Experimental results

Experiments find that CaWO4 (I41/a, 4.2 K) has an elastic constant C44 of 35.6 GPa.
Experiment gives TmPO4 (I41/amd, zircon) an elastic constant C44 of 67 GPa.